Table 6. Band gap of some solids
Material	E_g (eV)
cesium europium tribromide	2.9
cesium magnesium triiodide (CsMgI₃)	4.8